Values from experiment

Pd0.23883Ag0.76117 (Fm-3m, film) was studied experimentally, and its unit cell equals a = 4.044 Å. As measured, ZrHg3(SeBr3)2 (P21/c) is found to have a unit cell of a = 7.02 Å, c = 13.51 Å. As measured, CeSb (Fm-3m, powder) is found to have a unit cell of a = 6.42 Å. As measured, TbHSe (P-6m2) is found to have a unit cell of a = 3.852 Å. Ba2Mn2Se2OF2 (I4/mmm, powder, 295 K) was studied experimentally, and its unit cell equals a = 4.276 Å, c = 19.592 Å. Al2SiO5 (P-1) was studied experimentally, and its unit cell equals 9.19 Å³ per atom. SrAu2Ge2 (I4/mmm) was studied experimentally, and its unit cell equals a = 4.51 Å, c = 10.35 Å. Li2SnS3 (C2/c, 296 K) was studied experimentally, and its unit cell equals a = 6.396 Å, b = 11.086 Å, c = 12.405 Å. ThMn4Cu3O12 (Im-3) was studied experimentally, and its unit cell equals a = 7.359 Å, 9.96 Å³ per atom. K2Na2Eu4Ta2O13 (C2/c, 294 K) was studied experimentally, and its unit cell equals 14.89 Å³ per atom. As measured, Fe3O4 (Fd-3m) is found to have a unit cell of a = 8.397 Å, 10.57 Å³ per atom. La2Se3O9 (Pnma, 300 K) was studied experimentally, and its unit cell equals a = 8.419 Å, b = 14.227 Å, c = 7.072 Å, 15.13 Å³ per atom. ErVO3 (Pnma) was studied experimentally, and its unit cell equals a = 5.586 Å, b = 7.572 Å, c = 5.264 Å. As measured, PuPd (Pnma) is found to have a unit cell of a = 7.028 Å, b = 4.751 Å, c = 5.658 Å, 23.62 Å³ per atom. As measured, Ca2BHN2 (Pnma) is found to have a unit cell of a = 9.201 Å, b = 3.668 Å, c = 9.987 Å, 14.04 Å³ per atom. As measured, H4C6SBr2O2 (Cc, 173 K) is found to have a unit cell of 13.84 Å³ per atom. V2AlC (P63/mmc, polycrystal) was studied experimentally, and its unit cell equals a = 2.914 Å, c = 13.141 Å. PrCd3 (Fm-3m, powder) was studied experimentally, and its unit cell equals a = 7.201 Å. Ti3CoS6 (P-31c, powder) was studied experimentally, and its unit cell equals a = 5.881 Å, c = 11.257 Å. As measured, CrB4 (Pnnm) is found to have a unit cell of a = 4.747 Å, b = 5.48 Å, c = 2.868 Å. Ba3(CdAs2)2 (C2/m, 296 K) was studied experimentally, and its unit cell equals a = 17.089 Å, b = 4.608 Å, c = 7.304 Å. Ba3V2S4O3 (P63, 293 K) was studied experimentally, and its unit cell equals a = 10.166 Å, c = 5.931 Å, 22.12 Å³ per atom. KNpS2O8 (P-1, 100 K) was studied experimentally, and its unit cell equals 13.09 Å³ per atom. SmGa8Cu4 (P6/mmm, 298 K) was studied experimentally, and its unit cell equals a = 8.865 Å, c = 8.607 Å, 15.02 Å³ per atom.